| Material | $E_g$ (eV) |
|---|---|
| hafnium chloronitride | 3.5 |
| BaZrN₂ | 1.97 |
| SrTiN₂ | 1.63 |
| trimagnesium dinitride (Mg₃N₂) | 2.8 |
| thorium(IV) nitride (Th₃N₄) | 1.7 |
| V₃N | 0 |
| copper(II) tetracyanonickelate | 2.7 |
| RbTaN₂ | 2.5 |
| Ca₂ZnN₂ | 1.6 |
| LaZrO₂N | 2.8 |